The bandgap is 2.2 eV for Cu2V2O7, 0 eV for V3Sn, 3.12 eV for Ti0.9532V0.0468O2, 0 eV for RhV3, 3.06 eV for PrVO4, 2.0 eV for VOCl, 0 eV for V3Sb2, 0.48 eV for V2PO5, 3.21 eV for Ti0.995V0.005O2 and 3.7 eV for TmVO4.